Values from experiment

[experimental] Fe12P7Tb2 (P-6, of the Tb moments, in a triangular pattern, k = (1/3, 1/3, 0), by neutron diffraction, on a powder, at low temperature, for Tb): magnetic order = antiferromagnetic
[experimental] CuHoSb2 (P4/nmm, in a sine-wave modulated pattern, at 1.5 K, by neutron diffraction, on a powder): magnetic order = antiferromagnetic
[experimental] La2Ni2In (P4/mbm, down to 1.8 K, by magnetic susceptibility, on single crystals): magnetic order = none
[experimental] Pr0.7Sr0.3MnO3 (Pnma, powder, orthorhombic perovskite, 5 K): magnetic order = ferromagnetic
[experimental] Ti2O3 (R-3c, down to 4.2 K, from the magnetic susceptibility, on a single crystal): magnetic order = none
[experimental] EuCo0.36Ni1.64As2 (I4/mmm, ThCr2Si2-type collapsed tetragonal, 5 K): magnetic order = antiferromagnetic
[experimental] CeIr3Si2 (Imma, orthorhombic ErRh3Si2-type): magnetic order = antiferromagnetic
[experimental] Ho2Ni3Si5 (Ibam, of the Ho moments, down to 5 K, by magnetic susceptibility, for Ho): magnetic order = antiferromagnetic